Band gap
- NaEr(MoO4)2: 3.69 eV
- LaErS3: 1.6 eV